Experiment gives SrMg4 (P63/mmc) a unit cell of a = 10.511 Å, c = 28.362 Å, 30.15 Å³ per atom.
Experiments find that CoTa1.6Nb0.4O6 (P42/mnm) has a unit cell of a = 4.737 Å, c = 9.168 Å.
Experiment gives CaFe1.12Co0.88Ge2 (I4/mmm) a unit cell of a = 4.001 Å, c = 10.502 Å.
Experiment gives Li2Cd3Se4O12 (P-1, 298 K) a unit cell of 14.68 Å³ per atom.
Experiment gives NaNpB5O12F (Cc, 100 K) a unit cell of 12.19 Å³ per atom.
Experiments find that K2NiPbN6O12 (Fm-3) has a unit cell of a = 10.578 Å, 13.45 Å³ per atom.
Experiment gives Ag3Sb (Pmmn) a unit cell of a = 4.85 Å, b = 5.99 Å, c = 5.24 Å, 19.03 Å³ per atom.
Experiment gives Zr0.96Hf0.04S0.29Se1.71 (P-3m1) a unit cell of c = 6.091 Å.